Values from experiment

Q: What unit cell has been measured for PdSe0.6Te1.4 (P-3m1)?
A: a = 3.946 Å, c = 5.037 Å.

Task: give the experimental result for C8H4Cl2N2 (C2/c, 120 K).
Answer: unit cell a = 3.828 Å, b = 18.905 Å, c = 10.887 Å

Task: give the experimental result for CaO (Fm-3m, powder).
Answer: unit cell a = 4.817 Å

Q: What unit cell has been measured for BaAuGa (P213)?
A: a = 6.935 Å.

Q: What unit cell has been measured for S (Fddd)?
A: a = 10.393 Å, b = 12.762 Å, c = 24.436 Å, 25.32 Å³ per atom.

Task: give the experimental result for Sc3CoC4 (Immm, high-temperature orthorhombic, 300 K).
Answer: unit cell a = 3.395 Å, b = 4.375 Å, c = 11.997 Å

Q: What unit cell has been measured for LuZrSb (I4/mmm, powder)?
A: a = 4.178 Å.

Task: give the experimental result for SrPdGe3 (I4mm, powder).
Answer: unit cell c = 10.286 Å

Q: What unit cell has been measured for K2SeS2O6 (P21/c)?
A: 18.40 Å³ per atom.

Q: What unit cell has been measured for Cs2SeO4 (Pnma)?
A: a = 8.36 Å, b = 6.42 Å, c = 11.26 Å, 21.58 Å³ per atom.

Q: What unit cell has been measured for KFeCl4 (P21, 293 K)?
A: 29.37 Å³ per atom.

Task: give the experimental result for Cs2Hg3Sn2S8 (P-1).
Answer: unit cell a = 6.803 Å

Task: give the experimental result for FeB (Pnma, powder).
Answer: unit cell c = 4.062 Å

Q: What unit cell has been measured for C11H8Br2 (P21, 150 K)?
A: 12.37 Å³ per atom.

Task: give the experimental result for Li8GeO6 (P63cm).
Answer: unit cell a = 5.501 Å, c = 10.722 Å, 9.37 Å³ per atom

Task: give the experimental result for KH7C6S2O8 (P21/c, 100 K).
Answer: unit cell 11.87 Å³ per atom

Task: give the experimental result for Nd3Co11B4 (P6/mmm).
Answer: unit cell a = 5.129 Å, c = 9.772 Å, 12.37 Å³ per atom

Q: What unit cell has been measured for Zn0.6655Cd0.3345S (P63mc)?
A: c = 6.407 Å.

Task: give the experimental result for WSCl4 (P-1).
Answer: unit cell b = 6.923 Å

Task: give the experimental result for C8H5BrCl3N3 (P21, 293 K).
Answer: unit cell 14.06 Å³ per atom

Q: What unit cell has been measured for Li2AlPd (F-43m)?
A: a = 6.033 Å, 13.72 Å³ per atom.

Task: give the experimental result for ZrCo2Sn (Fm-3m, polycrystal).
Answer: unit cell a = 6.246 Å

Q: What unit cell has been measured for Mn0.3Fe0.7NiGe (P63/mmc)?
A: a = 4.06 Å, c = 5.16 Å.

Task: give the experimental result for U2TeN2 (I4/mmm).
Answer: unit cell a = 3.963 Å, c = 12.561 Å, 19.73 Å³ per atom